In the laboratory, AgBiSe2 (Fm-3m) shows a mean speed of sound of 1.636 km/s. According to lab measurements, SrZnSb2 (Pnma, polycrystal, 295 K) has a mean speed of sound of 2.27 km/s.